The valence and conduction bands of Ba2NiWO6 are separated by around 3.2 eV.

Consider NiPSe3, which has a band gap of 1.2 eV.

Ni3Sn is metallic, so its band gap is 0 eV.

What is the band gap of NiSbS? It has none, as it is a metal.

LaNiC2 is a metal, with no band gap.

CeNi5 is a metallic conductor, and has no band gap.